Values from experiment

[lab-measured] Pb0.2Sn0.8Te0.9Se0.1 (Fm-3m, subtracted, 295 K): thermal conductivity = 1.02 W/(m K)
[lab-measured] Gd3Ga5O12 (Ia-3d, 300 K): thermal conductivity = 9 W/(m K)